The valence and conduction bands of TlPb2Br3I2 are separated by approximately 2.53 eV. E_g(PbCrO4) = 2.3 eV.